CuGe2P3
Band gap: 0.9 eV

Ge10Lu5Rh4
Band gap: 0 eV

Cu2EuGeS4
Band gap: 2.32 eV

Ag4Ge
Band gap: 0 eV

EuCdGeS4
Band gap: 2.5 eV

Pb2GeS4
Band gap: 2.29 eV

Cu0.65Ga0.615Ge0.375S2
Band gap: 2.36 eV

Mg2Ge0.4Si0.6
Band gap: 0.75 eV

Tl2Ge2S5
Band gap: 2.6 eV

BaGeOS2
Band gap: 4.43 eV